Experimental results

## TiSi2 (Fddd, film): Linear thermal expansion coefficient of TiSi2 in the metastable C49 (Cmcm) structure instead of the stable C54 (Fddd) one, averaged over random crystal orientations in polycrystalline films. This is the C49 phase's own value, not a difference from C54; positive means expansion on heating
Experimental results
value: 10.9 1e-6 1/K